The valence and conduction bands of Cs2SnCl5.77Br0.23 are separated by about 4.63 eV.

Take the band gap of SnBi2S4 to be 0.54 eV.